[lab-measured] LaNbO4 (C2/c): Solid solubility of Ge on the Nb site, as x in LaNb1-xGexO4-δ: reported as very low, at most x = 0.03 (3% of Nb sites), where the Ge sample still appeared single-phase within the resolution of X-ray diffraction: value = 0.03 Ge fraction of Nb sites